Table 2. Band gap of some solids
Material	Eg (eV)
CePt₂Sn₂	0
Ce₂O₃	2.4
CeYbS₃	1.3
CeVO₄	1.8
CeNiGe₂	0
Ce₆Si₄S₁₇	2.56